Task: give the experimental result for TiNiO3 (R-3, powder).
Answer: highest zone-centre phonon 705 cm⁻¹

Task: give the experimental result for ZnAs2O4 (P21/c, monoclinic leiteite).
Answer: highest zone-centre phonon 807 cm⁻¹

Q: What highest zone-centre phonon has been measured for YMnO3 (P63cm, 10 K)?
A: 685 cm⁻¹.

Q: What highest zone-centre phonon has been measured for TbMnO3 (Pnma, powder)?
A: 612.2 cm⁻¹.

Task: give the experimental result for LiCoO2 (R-3m, rhombohedral layered).
Answer: highest zone-centre phonon 595 cm⁻¹

Task: give the experimental result for Sr2RuO4 (I4/mmm, Ruddlesden-Popper n=1).
Answer: highest zone-centre phonon 670 cm⁻¹

Q: What highest zone-centre phonon has been measured for Mn4Nb2O9 (P-3c1, polycrystal, 295 K)?
A: 773 cm⁻¹.

Q: What highest zone-centre phonon has been measured for C6Br4O2 (P21/c, powder)?
A: 1680 cm⁻¹.